Values from experiment

When Eu(MgBi)2 (P-3m1, 1.7e+19 carriers per cm³, in the basal plane, Hall, 295 K) is measured, the hole mobility is 195 cm²/(V s).

Researchers measured CuBiSeO (P4/nmm, polycrystal, 97.5% dense, 1.1e+18 carriers per cm³, Hall, 295 K) and found that its hole mobility is 8.8 cm²/(V s).

Researchers measured NiSi2.98B0.02P4 (I-42m, 5e+19 carriers per cm³, Hall, 300 K) and found that its hole mobility is 12 cm²/(V s).

When Sb2Te3 (R-3m, polycrystal, 6.4e+19 carriers per cm³, Hall, 300 K) is measured, the hole mobility is 291 cm²/(V s).

Researchers measured Re0.99W0.01STe (F-43m, 4.6e+19 carriers per cm³, Hall, 300 K) and found that its hole mobility is 76 cm²/(V s).